CoIn₈Y₂ is metallic, so its energy gap is 0 eV. Y₂Ta₂O₅N₂ is a semiconductor. Its energy gap is 2.2 eV. Xe exhibits an energy gap of 9.3 eV. The valence and conduction bands of WS₂ are separated by 1.35 eV. For CsLi0.2W1.8O6, $E_g$ = 3.5 eV. MgWO₄'s energy gap is about 4.06 eV. As₃W₂ is a metallic conductor, and has no energy gap. For MoWS₄, $E_g$ = 1.4 eV. WB is a metal ($E_g$ = 0 eV). The energy gap of Pr₃WO₆Cl₃ is 3.34 eV.